Measured properties

| composition | unit cell, experimental |
|---|---|
| CsGaTiO4 (Pbcm) | a = 9.921 Å, b = 5.764 Å, c = 18.292 Å |
| Cu2Mo3H8C6N6O10 (P-1, 293 K) | 11.45 Å³ per atom |
| Rb2LiAsO4 (Cmc21, powder) | a = 5.821 Å, c = 7.924 Å |
| GaSnBO4 (Pnma, powder) | b = 5.84 Å |
| K2SiAs2 (Ibam) | c = 6.34 Å |
| PS (C2/c) | a = 9.771 Å, b = 9.047 Å, c = 8.746 Å |
| K7SrBi2B15O30 (R32, 296 K) | a = 13.251 Å, c = 15.288 Å, 14.09 Å³ per atom |
| K6InTe4Cl (P63mc, 298 K) | a = 11.288 Å, c = 8.013 Å, 36.84 Å³ per atom |
| KFe2S3 (Cmcm) | a = 9.041 Å, b = 11.03 Å, c = 5.418 Å, 22.51 Å³ per atom |
| Na4SnO4 (P-1, 293 K) | 15.05 Å³ per atom |
| K2CuP4O12 (Cc) | 13.70 Å³ per atom |
| Sr3In2P4 (Pnnm) | a = 6.828 Å |
| C14H18CoN2O5 (P1, 296 K) | 10.63 Å³ per atom |
| Ba3ScB3O9 (P63cm) | a = 9.227 Å, c = 17.135 Å, 13.16 Å³ per atom |
| Si2H2O3 (R-3) | a = 9.131 Å, c = 15.357 Å, 13.20 Å³ per atom |
| HfIrSi (Pnma, powder, orthorhombic Co2Si-type, Pnma setting) | a = 6.643 Å, b = 3.93 Å, c = 7.376 Å |
| Ba0.7Sr0.3LiF3 (Pm-3m) | a = 3.96 Å |
| Cu2P2O7 (C2/c) | 10.97 Å³ per atom |
| Ag3BiO3 (I41) | a = 14.192 Å, c = 8.8 Å, 15.83 Å³ per atom |
| C20H19NO4 (P-1, 173 K) | 9.79 Å³ per atom |
| ErS (Fm-3m) | a = 5.424 Å |
| FeH12C4NCl4 (Pbcm, 260 K) | a = 6.483 Å, b = 13.136 Å, c = 14.016 Å, 13.56 Å³ per atom |
| Zn2.5Co0.5V2O8 (Cmce, 295 K) | a = 6.098 Å, b = 11.521 Å, c = 8.3 Å |
| CaCu2S2 (P-3m1) | a = 3.94 Å, c = 6.523 Å |